Ga₅V₂ is a metal ($E_g$ = 0 eV).

Ga0.5In0.5As has a bandgap of about 0.72 eV.

$E_g$(MgGa₂Se₄ (I-4)) = 2.96 eV.

Fe1.4Ga0.6O3 possesses a bandgap of approximately 2.46 eV.

Zn₃Ga₂Te₆ ($E_g$ = 1.53 eV) is a semiconductor.

For Ga1.04In0.96P2, $E_g$ = 1.9 eV.